The band gap is 2.96 eV for Pb0.1Cd0.9I2, 1.7 eV for SbSeI, 0 eV for In, 0.77 eV for AuIn5Te8, 0.7 eV for InAs0.66P0.34, 3.24 eV for Cs2InP2S7, 1.44 eV for Ba3In2O5Cu2S0.5Se1.5, 1.0 eV for In2Te3, 2.0 eV for SnIn4S8 and 0.1 eV for InAs0.4Sb0.6.